AgAlO2 and Li5AlSe4 have energy gaps of 2.95 and 3.65 eV, respectively.

Another example is KAl0.33Te1.67O6, with an energy gap of approximately 2.05 eV.

FeGa2.466Al0.534 has a 0.35 eV energy gap.

NiAl3 is a metal (Eg = 0 eV).

For TiAl, the energy gap is zero.

Au2Al is a metal (Eg = 0 eV).

For YV2Al20, the energy gap is zero.

LaNiAl is metallic, so its energy gap is 0 eV.

The energy gap of AlGe2 is 0 eV, as it is metallic.